Measured properties

Experiment gives CeAl10Ru2 (Cmcm, 293 K) a unit cell of a = 9.127 Å, b = 10.282 Å, c = 9.19 Å, 16.59 Å³ per atom. Experiments find that LiNb0.36Ta0.64O3 (R3c) has a unit cell of a = 5.149 Å, c = 13.786 Å.